La₂TeO₆ is a wide-gap material. Its band gap is about 4.3 eV. Eg(LaSeF (P4/nmm)) = 2.2 eV. The band gap of La₂Ti₂O₇ is 3.8 eV. The band gap of LaCuGa₃ is 0 eV, as it is metallic. What is the band gap of LaNi₂? It has none, as it is a metal. La₃In is metallic, so its band gap is 0 eV.